The band gap of SnS0.4Se1.6 is approximately 1.41 eV. For Bi2Pd(SeO3)4, the band gap is 2.06 eV. FeNi2Se4 has a band gap of 0 eV. It is a metal. Consider Bi1.5Sb0.5Te1.7Se1.3, which has a band gap of 0.24 eV. Copper aluminum diselenide (CuAlSe2)'s band gap is approximately 2.67 eV. E_g(indium monoselenide) = 1.25 eV. The conduction band of Li2ZnGeSe4 lies about 2.5 eV above its valence band. CsZnErSe3 has a 2.63 eV band gap. Consider NaAsSe2, which has a band gap of about 1.87 eV. SnSe0.67S0.3I0.03 is characterized by a band gap of 0.97 eV.